KCl has an energy gap of approximately 8.5 eV.

K₂ZnS₂ is characterized by an energy gap of about 3.9 eV.

K₃Rb₃Zn₄Sn₃Se₁₃'s energy gap is 2.6 eV.

Take the energy gap of K₂Cu₂ThS₄ to be about 2.17 eV.

How wide is the energy gap in K₂BaSnS₄? It's 3.09 eV.

The energy gap of K₃Sm(AsS₄)₂ is around 2.2 eV.

It takes approximately 2.1 eV to lift an electron across the energy gap of KGaSnS₄.

KSbP₂S₆ is known to have an energy gap of 2.9 eV.

For KFeS₂, the energy gap is approximately 0.35 eV.

Take the energy gap of KGd(WO₄)₂ to be 4.3 eV.